Table 7. Band gap of some solids
Material	E_g (eV)
Na2In2GeSe6	2.47
Y2InSbO7	2.62
InTe	0.22
ZnIn2Te4	1.4
Tl0.8In0.8Sn0.2Se2	1.79
Ca2InSbO6	4.5